Mn₃B₄ is a metal, with no energy gap. What is the energy gap of MgAlB₄? It has none, as it is a metal. CaB₆ is known to have an energy gap of about 1.0 eV. The energy gap of Mn₅SiB₂ is 0 eV, as it is metallic.